Some typical values of the band gap are 0.15 eV for V4O7, 5.3 eV for Ba5(BO3)3F, 4.37 eV for LiIO3, 2.7 eV for Sr2MgMoO6, 1.49 eV for Ba2CoO2Ag2Se2 and 3.32 eV for Ti0.99Sn0.01O2.